Some typical values of the band gap are 1.21 eV for CuIn3Se5 and 0 eV for MgCu2.